C (Fd-3m, 300 K) by measurement -> thermal conductivity of the isotopically enriched crystal 3300 W/(m K)
BN (P63/mmc, in the basal plane, 295 K) by measurement -> thermal conductivity of the isotopically enriched crystal 585 W/(m K)